Bandgap
- LaNi2P2: 0 eV
- NiMnSb: 0 eV
- AlNiU: 0 eV
- Al2NpPd5: 0 eV
- neptunium (Np): 0 eV
- neptunium mononitride: 0 eV